The valence and conduction bands of Cu2GeS0.6Se2.4 are separated by 1.07 eV. Eg(Sr2CuO3) = 1.5 eV. The band gap in Cu2MgSiS4 amounts to 3.2 eV. YbPdCu4 is a metal, with no band gap.